The band gap of RuSi is about 0.26 eV. Ru is metallic, so its band gap is 0 eV. CeRu₃Si₂ is a metal (E_g = 0 eV). Mo₄Ru₂Se₈ is known to have a band gap of 1.3 eV. The band gap of BaRh₂ is 0 eV, as it is metallic. Bi₃Rh has a band gap of 0 eV. It is a metal.